With a band gap of about 0.2 eV, Bi2Te1.584S1.416 is a narrow-gap material. ZrS3 has a band gap of 2.1 eV. The conduction band of C10H4N4S4 lies 2.61 eV above its valence band. Na4SnS4 has a 3.25 eV band gap.